{"formula": "Fe2O3 (R-3c, powder, corundum-type alpha, hexagonal setting)", "source": "lab-measured", "unit cell": "a = 5.04 Å, c = 13.75 Å"}
{"formula": "Cu2Zn0.5Fe0.5SnS4 (I-42m)", "source": "lab-measured", "unit cell": "a = 5.43 Å, c = 10.82 Å"}
{"formula": "Ca(FeAs)2 (I4/mmm, powder)", "source": "lab-measured", "unit cell": "a = 3.88 Å, c = 11.75 Å"}
{"formula": "SiIr (Pnma)", "source": "lab-measured", "unit cell": "a = 5.56 Å, b = 3.21 Å, c = 6.27 Å, 14.0 Å³ per atom"}
{"formula": "Cu6Hg3As4S12 (R3)", "source": "lab-measured", "unit cell": "a = 13.73 Å, c = 9.33 Å, 20.3 Å³ per atom"}
{"formula": "LiAg3Ir2O6 (C2/m, 298 K)", "source": "lab-measured", "unit cell": "12.6 Å³ per atom"}
{"formula": "Y4FeGa12 (Im-3m)", "source": "lab-measured", "unit cell": "a = 8.56 Å"}
{"formula": "Y11Co4In9 (Cmmm, powder, 295 K)", "source": "lab-measured", "unit cell": "a = 14.39 Å, b = 21.58 Å, c = 3.63 Å"}
{"formula": "PbBiO2Cl (I4/mmm, powder, tetragonal Sillen X)", "source": "lab-measured", "unit cell": "a = 3.94 Å, c = 12.4 Å"}
{"formula": "LuBi2ClO4 (P4/mmm, powder)", "source": "lab-measured", "unit cell": "a = 3.82 Å, c = 8.86 Å"}
{"formula": "NdClO (P4/nmm)", "source": "lab-measured", "unit cell": "a = 4.02 Å, c = 6.78 Å, 18.2 Å³ per atom"}
{"formula": "Rb2MnCl4 (I4/mmm, powder)", "source": "lab-measured", "unit cell": "a = 5.05 Å, c = 16.17 Å"}